| Material | Gap (eV) |
|---|---|
| SiB₃ | 2.0 |
| ErNi₂B₂C | 0 |
| CuB₂O₄ | 4.0 |
| PuB₂C | 0 |